Bandgap
- BaGa2SiS6: 3.75 eV
- CdGa4Sb4Te: 0.8 eV